{"formula": "MgSiN2 (Pna21, powder): Upper limit on the amount of oxygen that dissolves in the MgSiN2 lattice, in weight percent O, estimated from X-ray diffraction of powders (a maximum, not an exact solubility)", "source": "experimental", "value [wt% O]": 0.6}